Table 2. Gap of some solids
Material	$E_g$ (eV)
LaTaON₂	2.0
C₃₀H₃₈N₂O₂S₂	2.52
BeGeN₂	4.9
Sn₃N₄	1.55
VN0.80	0
NH₄H₂PO₄	6.8